Table 4. Bandgap of some solids
Material	$E_g$ (eV)
LaRhSi	0
LaRhSn	0
Pr₂Rh₃Ge₅	0
Rh₁₇S₁₅	0
B₄NdRh₄	0
RhP₂	1.0
La₂Rh₃Si₅	0
CeRhAl₄Si₂	0
RuAs₂	0.8
LaRu₄P₁₂	0